AgAsSe2 exhibits a band gap of 0.9 eV. For FeAgO2, $E_g$ = 1.82 eV.